Bandgap
- indium(III) arsenide: 0.36 eV
- CaAs3: 0.17 eV
- platinum diarsenide (PtAs2): 0.5 eV
- K7TaAs4: 1.8 eV